Nb2CCl2 has no band gap: it is a metal.

LiCl has a band gap of 9.4 eV.

The accepted value for the band gap of Hg3Bi2S2Cl8 is 3.26 eV.

RbGeCl3 is a wide-gap material with a band gap of around 3.9 eV.

For NiCl2, E_g = 4.7 eV.

Cs2LiYCl6 has a 7.5 eV band gap.